Cu2CdGeS1.6Se2.4
Band-gap energy: 1.61 eV

Hf3SeS5
Band-gap energy: 1.73 eV